It takes 1.2 eV to lift an electron across the band gap of RbHfCuSe3.

What is the band gap of Rb3Bi2Br9? It is about 2.62 eV.

With a band gap of 2.56 eV, Rb2Sn4S9 is a semiconductor.

The valence and conduction bands of Rb2Te are separated by approximately 3.3 eV.